Measured properties

## CaF2 (Fm-3m, 300 K): Pressure at which cubic CaF2 begins to transform to the orthorhombic PbCl2-type (cotunnite) phase on compression at room temperature, marked by the first new Raman features
Measured results
value: 8.7 GPa

## Sr3Ir2O7 (Ccce, n=2 Ruddlesden-Popper): structural phase transition under pressure
Measured results
value: 54 GPa

## NbN (P63/mmc, powder): Resistance of the unit-cell volume of hexagonal ε-NbN to hydrostatic pressure, -V dP/dV at zero pressure (isothermal bulk modulus), from a third-order Birch-Murnaghan fit of cell volume against pressure to about 20 GPa, with B' fixed at 3.8 and V0 = 85.80 Å^3 (positive means that the cell shrinks)
Measured results
value: 360 GPa

## Li2RhO3 (C2/m, powder, monoclinic honeycomb to zigzag-chain phase, 300 K): onset of high-pressure phase (mixture up to 14 GPa)
Measured results
value: 6.5 GPa

## Te (Im-3m, bcc Te-IV): Te-III to bcc Te-IV
Measured results
value: 29 GPa

## MoTe2 (Pmn21, Td orthorhombic to 1T' monoclinic, 135 K): Td to 1T' on pressure increase at 135 K (about 0.4 GPa on decrease)
Measured results
value: 0.8 GPa

## CaTe (Fm-3m): Pressure above which CaTe (rock salt at ambient pressure), on static compression, takes the CsCl-type (B2) structure, reached through an intermediate state that appears at 25 GPa; reversible with small hysteresis
Measured results
value: 33 GPa

## CaTe (Fm-3m): Pressure, on compression, at which rock-salt (B1) CaTe first transforms to an intermediate state, possibly a mixture of NaCl-type and MnP-type phases, before the CsCl-type phase forms
Measured results
value: 25 GPa

## BaClF (P4/nmm): Approximate pressure of the reversible structural transition of BaFCl from the tetragonal matlockite phase (P4/nmm) to a monoclinic phase (P21/m) under compression
Measured results
value: 22 GPa

## TiSi2 (Fddd, powder): Zero-pressure bulk modulus B0 of C54 TiSi2, from a Birch-Murnaghan fit to its volume under compression up to about 52 GPa at ambient temperature (uncertainty 2 GPa)
Measured results
value: 155 GPa

## YVO4 (I41/amd, powder, 295 K): Zero-pressure bulk modulus of YVO4 after the change to scheelite (I41/a), 138(8) GPa with B' = 4.5, against 130(3) GPa with B' = 4.4 for the zircon type (I41/amd) in the same experiment
Measured results
value: 138 GPa

## PdO (P42/mmc): Pressure at which P42/mmc PdO undergoes a first-order transition, on compression, to a denser tetragonal phase that the authors judge likely to be tetragonally elongated rocksalt (not cubic rocksalt); approximate value
Measured results
value: 12 GPa

## SiO2 (P3121, 873 K): Elastic constant C66 = (C11 - C12)/2 of quartz after heating changes it from trigonal alpha (P3121/P3221) to hexagonal beta (P6222/P6422), at 600 °C. An absolute value, not a difference; up from 40.9 GPa in the same crystal as alpha-quartz at 19 °C
Measured results
value: 50.6 GPa

## MnHO2 (P21/c, (P21/c setting): Zero-pressure axial modulus for shortening of the a axis (P21/c setting) under pressure up to 12.7 GPa at room temperature, on the same scale as the bulk modulus of 86 GPa (larger means less compressible; a is the stiffest axis)
Measured results
value: 93 GPa

## BBr3 (P63/m, 295 K): Pressure at which liquid BBr3 freezes at room temperature, i.e. the pressure that raises the melting point of the crystal to ambient temperature (uncertainty 0.05 GPa)
Measured results
value: 0.38 GPa

## Fe (Im-3m, bcc to hcp): onset of bcc to hcp transition, with loss of ferromagnetic order
Measured results
value: 14 GPa